| Compound | $E_g$ (eV) |
|---|---|
| Sr2TiO4 | 3.52 |
| Y2Ir2O7 | 0.4 |
| Li2O | 8.0 |
| Ca2Sb2O2S3 | 2.36 |